The forbidden gap is 0 eV for Bi3Te, 0 eV for Ge12Pt4Th, 0 eV for AlTh2, 0 eV for ThIrSi, 0 eV for IrSi3Th, 0 eV for B4Rh4Th, 0 eV for ThBe13, 0 eV for ThB, 0 eV for Ir3Th and 1.7 eV for Th3N4.